The valence and conduction bands of ThNCl are separated by 3.79 eV. Another example is Li0.95Zn0.05Ge1.95Ga0.05N3, with a forbidden gap of 3.81 eV. The forbidden gap in LaWN₃ amounts to about 1.2 eV. TaN is a metal (Eg = 0 eV).